Laboratory data

formula & method & value [1e-3 per unit x] \\
\hline
Al2CoO4 (Fd-3m, powder): Relative change of the cubic lattice constant per unit Zn fraction, (1/a)(da/dx), in Co1-xZnxAl2O4 for x from 0 to 1; negative means the cell shrinks as Zn replaces Co & experiment & -2.14 \\